Table 6. Band gap of some solids
Material	Eg (eV)
Ti₃GeC₂	0
Zr0.2Ti0.8S3	1.19
CoTiO₃	2.25
K₂La₂Ti₃O₁₀	3.6
Sr0.95Ti0.995Cu0.005O3	3.3
Fe₂TiO₄	2.12
Sr₂TiO₃F₂	3.36
Gd₂Ti₂O₇	3.5
Fe₂TiO₅	2.2
Ti₃N₄	0.93